In the laboratory, Co0.3Ni0.7Zr2 (I4/mcm, in the basal plane, 303 to 573 K) shows a linear thermal expansion coefficient of 14.4 10⁻⁶/K.
In the laboratory, CoS2 (Pa-3, powder, 288 to 338 K) shows a linear thermal expansion coefficient of 12.89 10⁻⁶/K.